Reported measurements

Q: What unit cell has been measured for Al2Pt (Fm-3m, powder, anti-CaF2 type)?
A: a = 5.91 Å.

Q: What unit cell has been measured for V2P0.2As0.8C (P63/mmc, 293 K)?
A: a = 3.11 Å, c = 11.33 Å.

Task: give the experimental result for CrCoNi (Fm-3m, face-centered cubic solid solution, 300 K).
Answer: unit cell a = 3.57 Å

Task: give the experimental result for CeRhSb0.98Te0.02 (Pnma, doped, orthorhombic epsilon-TiNiSi type, Pnma setting, 300 K).
Answer: unit cell a = 7.43 Å, b = 4.62 Å, c = 7.86 Å

Task: give the experimental result for Li0.03MnO2 (Fd-3m).
Answer: unit cell a = 8.03 Å

Task: give the experimental result for Sr2Cr1.104Re0.896O6 (Fm-3m).
Answer: unit cell a = 7.82 Å

Task: give the experimental result for In2HgSe4 (I-4).
Answer: unit cell a = 5.76 Å, c = 11.8 Å, 28.0 Å³ per atom

Q: What unit cell has been measured for ZrH6NOF5 (P21/c)?
A: 9.5 Å³ per atom.

Q: What unit cell has been measured for Pr (Fm-3m)?
A: a = 5.16 Å, 34.4 Å³ per atom.

Task: give the experimental result for LuTmV2O8 (I41/amd).
Answer: unit cell a = 7.05 Å, c = 6.25 Å

Task: give the experimental result for Cu2ZnSnS4 (I-4, powder, kesterite).
Answer: unit cell a = 5.44 Å, c = 10.84 Å

Q: What unit cell has been measured for C5H9O3N (P21212, 105 K)?
A: a = 10.39 Å, b = 11.54 Å, c = 5.74 Å, 9.6 Å³ per atom.